CsSmGeSe4
Forbidden gap: 2.2 eV

Ge12Pt4Th
Forbidden gap: 0 eV

SrCdGeS4
Forbidden gap: 2.6 eV

Ge5La
Forbidden gap: 0 eV